| compound | unit cell, measured |
|---|---|
| La (P63/mmc) | a = 3.77 Å, c = 12.159 Å, 37.42 Å³ per atom |
| U(SiPt)2 (P4/nmm, 295 K) | a = 4.198 Å, c = 9.69 Å |
| C18H20CuN2O4 (P-1, 150 K) | 9.09 Å³ per atom |
| C26H12Br4FeO2S12 (P-1, 90 K) | 15.05 Å³ per atom |